Band-gap energy
- zinc disulfide: 2.7 eV
- ZnS0.5Te0.5: 2.36 eV
- Cs3ZnI5: 4.33 eV
- Mg0.27Zn0.73O: 3.92 eV
- K2ZnS2: 3.9 eV
- Cu2.10Zn1.02Ge0.77Si0.20Se4: 1.41 eV